Reported measurements

[measured] Fe2As (P4/nmm, polycrystal): Solubility limit of Sb in tetragonal Fe2As at 700 degC, in equilibrium with bcc Fe and hexagonal Fe1+x(Sb,As), as Sb's share of all atoms in the Fe2As phase (about 8% of the As sites); a phase-equilibrium limit, not an enthalpy: value = 2.8 mol %